What is the energy gap of YbSe? It is approximately 1.35 eV. The accepted value for the energy gap of YbTe is 1.8 eV. YbCuGe is a metal, with no energy gap. YbPdCu₄ is a metal (Eg = 0 eV).